Values from experiment

## S (P21/c)
Experimental results
unit cell: 24.30 Å³ per atom